Some typical values of the band gap are 1.74 eV for Cu₂EuGeSe₄, 1.2 eV for copper cadmium germanium selenide, 1.86 eV for Cu1.96Zn0.99Ge0.28Si0.74Se4 and 0.86 eV for Ge0.8Si0.2.